Values from experiment

Experiment gives SmScO3 (Pnma, film, at 400 nm) a refractive index of 2.07. Experiments find that MgO2H2 (P-3m1, powder, at 589 nm, in the basal plane) has a refractive index of 1.561. Experiment gives Mn3B2O6 (Pnnm, at 589 nm, middle principal value) a refractive index of 1.794. Experiments find that KIO3 (P1, at 589.3 nm, least principal value) has a refractive index of 1.6967. Experiments find that Al2O3 (R-3c, ceramic, at 532 nm, corundum) has a refractive index of 1.767. Experiments find that CaMgSiO4 (Pnma, at 589 nm, least principal value) has a refractive index of 1.641. Experiment gives K2MgS2O14H12 (P21/c, powder, at 589 nm, greatest principal value) a refractive index of 1.472. Experiment gives K2CO3 (P21/c, at 589 nm, least principal value) a refractive index of 1.426. Experiments find that CoSb2(H4O3)6 (P3, at 589 nm, in the basal plane) has a refractive index of 1.589. Experiment gives ZnSe (F-43m, polycrystal, at 2000 nm, 293 K) a refractive index of 2.4462. Experiment gives BaSi2O5 (Pnma, at 656 nm, least principal value) a refractive index of 1.595. Experiment gives MgF2 (P42/mnm, at 1083 nm, in the basal plane, 293 K) a refractive index of 1.3731. Experiment gives ZnWO4 (P2/c, at 2000 nm, least principal value) a refractive index of 2.1047. Experiment gives Na2CO3 (C2/m, at 589 nm, middle principal value) a refractive index of 1.535. Experiments find that Na2BH4ClO4 (P4/nmm, at 589 nm, along c) has a refractive index of 1.503. Experiment gives TeO2 (P43212, at 1060 nm, along c, 273 K) a refractive index of 2.3479.